Reported measurements

Sc4BCl6 (Pbam) by measurement -> unit cell a = 11.741 Å, b = 12.187 Å, c = 3.599 Å, 23.41 Å³ per atom
C9H7Cl2NO (P-1, 183 K) by measurement -> unit cell 11.11 Å³ per atom
NaCu2H3(SO5)2 (C2/m, 295 K) by measurement -> unit cell a = 8.809 Å, b = 6.196 Å, c = 7.504 Å
TiTe3O8 (Ia-3) by measurement -> unit cell a = 10.965 Å, 13.73 Å³ per atom
CaH12CO9 (C2/c, 253 K) by measurement -> unit cell 8.24 Å³ per atom
EuPdMg (Pnma) by measurement -> unit cell b = 4.403 Å
LaMnO3 (R-3c, powder) by measurement -> unit cell a = 5.523 Å, c = 13.365 Å
CaH2I2O7 (P21/c) by measurement -> unit cell 13.27 Å³ per atom